LaMg has a band gap of 0 eV. It is a metal.

How wide is the band gap in Li0.02Mg0.99Zr0.99N2? It's about 2.0 eV.

Li₄MgGe₂S₇ (Eg = 4.12 eV) is a wide-gap material.

Sr₂Mg(BO₃)₂ is known to have a band gap of 7.21 eV.

Mg₃Pb₃TeP₂O₁₄ is a wide-gap material with a band gap of 4.96 eV.

The conduction band of MgY₆Si₂S₁₄ lies 2.26 eV above its valence band.

MgCu₂ is a metallic conductor, and has no band gap.

Sr₂MgSi₂O₇'s band gap is 7.0 eV.

LiMgN is a wide-gap material whose band gap is around 3.3 eV.

LiMgVO₄ is characterized by a band gap of approximately 3.43 eV.